Experimental results

[experimental] CrPS4 (C2/m, nanostructure, 3 layers, 2 K): Magnitude of the net magnetic moment per unit area of a three-layer CrPS4 sheet, whose ferromagnetic layers alternate in direction and leave one uncompensated; below the 14.4 muB/nm^2 estimated for one layer from the bulk ordered moment: value = 11 muB/nm^2